Ti2In5
Forbidden gap: 0 eV

Ti3GaO
Forbidden gap: 0 eV